Reported measurements

[measured] Fe2N0.65C0.27 (P-31m, 295 to 573 K): linear thermal expansion coefficient = 17.7 10⁻⁶/K
[measured] Sc0.75Zr0.25Al3 (Pm-3m, 298 to 1173 K): linear thermal expansion coefficient = 16 10⁻⁶/K
[measured] LaNb0.95As0.05O4 (C2/c, 99% dense, 323 to 706 K): linear thermal expansion coefficient = 15 10⁻⁶/K
[measured] C (Fd-3m, 293 K): linear thermal expansion coefficient = 1 10⁻⁶/K
[measured] TiFe2O5 (Cmcm, along a, 293 to 1293 K): linear thermal expansion coefficient = 0.6 10⁻⁶/K
[measured] FeHO2 (Pmn21, 300 K): linear thermal expansion coefficient = 8.67 10⁻⁶/K
[measured] Mn3Al2(SiO4)3 (Ia-3d, 298 K): linear thermal expansion coefficient = 6.4 10⁻⁶/K
[measured] FeHO2 (Pmn21, give or take 2.3, at 300 K, by x-ray diffraction under pressure): linear thermal expansion coefficient = 8.7 10⁻⁶/K
[measured] Bi6Te2O15 (Pnma, powder, orthorhombic pingguite, along c, 298 K): linear thermal expansion coefficient = 10.7 10⁻⁶/K
[measured] Bi2Se3 (R-3m, powder, along c, 270 K): linear thermal expansion coefficient = 19 10⁻⁶/K
[measured] Gd3GaO6 (Cmc21, polycrystal, 298 to 1273 K): linear thermal expansion coefficient = 9.76 10⁻⁶/K
[measured] InSb (F-43m, 295 K): linear thermal expansion coefficient = 5.37 10⁻⁶/K
[measured] Al1.002Fe0.003HO2 (Pnma, 298 to 713 K): linear thermal expansion coefficient = 9 10⁻⁶/K
[measured] WB2 (P63/mmc, powder, in the basal plane, 300 K): linear thermal expansion coefficient = 3.6 10⁻⁶/K
[measured] LiTi2O4 (Fd-3m, powder, normal spinel, 293 to 1073 K): linear thermal expansion coefficient = 15.6 10⁻⁶/K
[measured] BaAlBO3F2 (P-62c, along c, 303 to 1073 K): linear thermal expansion coefficient = 48.1 10⁻⁶/K
[measured] Na0.99Fe0.5Ni0.5O2 (R-3m, along c, 300 K): linear thermal expansion coefficient = 17.6 10⁻⁶/K